Band gap
- K₄Hf₃Se₁₄: 2.02 eV
- HfS0.8Se1.2: 1.54 eV
- Ta0.5Hf0.5N0.5O1.5: 2.27 eV
- Hf₃Ge: 0 eV